| Crystal | Eg (eV) |
|---|---|
| NpBe13 | 0 |
| ReBe22 | 0 |
| Be22Tc | 0 |
| Zn0.59Be0.41Se | 3.64 |